The gap is 0.17 eV for InSb, 0.16 eV for CrSb2, 0.5 eV for RuSbTe and 0.56 eV for Ga0.832In0.168As0.134Sb0.866.